Some typical values of the band-gap energy are 4.33 eV for Cs3ZnI5 and 1.79 eV for CsI3.